V0.3333TiS2 has no gap: it is a metal.

The gap of Mg3(VO4)2 is about 3.85 eV.

Ba2V2O7 is characterized by a gap of 3.09 eV.

The valence and conduction bands of Ti0.875V0.125O2 are separated by approximately 2.59 eV.

Consider Pb2V3Se5O18, which has a gap of 3.14 eV.

Te2V2O9 has a gap of 2.0 eV.